Measured properties

composition, source, elastic constant C22 [GPa]
"CeNiSn (Pnma, 100 K)", experimental, 125
NaAlSi3O8 (P-1), experimental, 184